Values from experiment

| composition | unit cell, experimental |
|---|---|
| HgSe (F-43m) | a = 6.086 Å |
| C8H7BrO3 (P21, 296 K) | 11.51 Å³ per atom |
| CaSiSnO5 (C2/c) | 12.16 Å³ per atom |
| B12S (R-3m, powder) | a = 5.82 Å, c = 11.965 Å |
| Y1.6La0.4Ni7 (P63/mmc) | a = 4.981 Å, c = 24.244 Å |
| Gd2Co3Al9 (Cmcm, powder) | a = 12.788 Å |
| Al1.994Fe0.006SiO5 (Pnma) | c = 7.484 Å |
| Re0.5Os0.5 (P63/mmc) | a = 2.751 Å, c = 4.366 Å |
| Ce(FeSb3)4 (Im-3, polycrystal) | a = 9.14 Å |
| Ni3Sn2S2 (R-3m, powder) | a = 5.465 Å, c = 13.196 Å |
| FeAg3(CN)6 (P-31m, powder, 295 K) | a = 7.028 Å, c = 7.255 Å |
| TlPF6 (Fm-3m, 200 K) | a = 7.92 Å |
| BP (F-43m, zinc blende) | a = 4.534 Å |
| Cu2SO5 (C2/m) | 11.94 Å³ per atom |
| Ni3Se2 (R32) | a = 6.015 Å, c = 7.286 Å, 15.22 Å³ per atom |
| Nb2Fe3Ga (P63/mmc) | a = 4.903 Å |